Some typical values of the bandgap are 3.8 eV for Gd2TiZnO6, 3.0 eV for TiO2 (rutile), 0.32 eV for Y4Ti(SeO)4, 2.0 eV for Sm2Ti2S2O5, 1.8 eV for Sr2Ti0.6Mn0.4O4 and 0 eV for Ni0.3333TiS2.